E_g(Bi12GeO20) = 3.25 eV. The bandgap is 4.6 eV in Nd2O3, against 3.4 eV in Sb4Cl2O5. Consider TiOCl, which has a bandgap of 1.8 eV. Bi12O15Cl6 is known to have a bandgap of about 2.54 eV. The conduction band of CsBe2BO3F2 lies approximately 8.23 eV above its valence band.